SrSi6N8 is a wide-gap material with a band gap of 3.6 eV. Rh3Si5Y2 is metallic, so its band gap is 0 eV. With a band gap of 2.5 eV, Eu2SiO4 is a semiconductor. Sr3MgSi2O8 is an insulator whose band gap is around 5.96 eV. The band gap of USi3 is 0 eV, as it is metallic. IrSi3As3 is known to have a band gap of about 1.2 eV.